Ag₈GeS₆ is a semiconductor. Its band gap is 1.39 eV.

Fe₂GeS₄ exhibits a band gap of 1.36 eV.

Ge₂Y has no band gap: it is a metal.

Take the band gap of GeAs₂ to be approximately 1.06 eV.

Another example is Cu₂CdGeS₄, with a band gap of about 2.05 eV.

Pb0.91Ge0.09Se and Ga₂GeSnSe₆ have band gaps of 0.28 and 1.98 eV, respectively.

Mg2Ge0.4Si0.6 is characterized by a band gap of around 0.75 eV.

For Cu2CdGeS2.4Se1.6, the band gap is 1.75 eV.

How wide is the band gap in Bi₁₂GeO₂₀? It's 3.25 eV.